YMoB₄ has a forbidden gap of approximately 0.28 eV. It takes 1.78 eV to lift an electron across the forbidden gap of Cu₃YS₃. Ru₂Y is metallic, so its forbidden gap is 0 eV. Al₂Y has no forbidden gap: it is a metal. YNi₅ has no forbidden gap: it is a metal. The valence and conduction bands of Y₂Mo₄O₁₅ are separated by 3.5 eV.